B2O3 possesses a band gap of 9.0 eV.

E_g(YCrB4) = 0.2 eV.

For LaB4, the band gap is zero.

YbNi2B2C is a metal, with no band gap.

For OsB2, the band gap is zero.

The valence and conduction bands of BaZnBO3F are separated by 5.56 eV.

B2S3 is a wide-gap material. Its band gap is 3.7 eV.

The band gap in SrB4O7 amounts to 10.33 eV.

Sr2Co(BO3)2 is a wide-gap material with a band gap of 3.5 eV.

The band gap in BiB2O4(OH) amounts to 4.28 eV.